Pb2TiOF(SeO3)2Cl
Forbidden gap: 3.34 eV

BaTi2O5
Forbidden gap: 3.4 eV

Zr0.2Ti0.8S3
Forbidden gap: 1.19 eV

BaTiSe3
Forbidden gap: 0.2 eV